Ba₂InO₃F possesses a bandgap of around 4.28 eV. How wide is the bandgap in silver sulphate (Ag₂SO₄)? It's around 3.86 eV.